The accepted value for the band gap of CsZnDyTe₃ is about 2.12 eV. What is the band gap of MgZn₂? It has none, as it is a metal. ZnPS₃ has a wider band gap (3.4 eV) than ZnCd₂Se₃ (1.99 eV). The band gap of ZnGaTe₂ is 1.2 eV. Another example is zinc diiodide, with a band gap of approximately 4.75 eV. Zinc silicon diarsenide (ZnSiAs₂) is characterized by a band gap of around 1.7 eV. Take the band gap of Zn₄In₂S₇ to be about 2.79 eV. ZnFe₄CoO₈ is a semiconductor. Its band gap is 1.31 eV. Co0.6Zn0.4Fe2O4 ($E_g$ = 1.32 eV) is a semiconductor.